Values from experiment

formula	unit cell (experimental)
Zn4B6O13 (I-43m, 160 K)	a = 7.473 Å, 9.07 Å³ per atom
C4H8MnN2O6 (C2/c, monoclinic perovskite phase II, 110 K)	a = 13.438 Å, b = 8.684 Å, c = 8.408 Å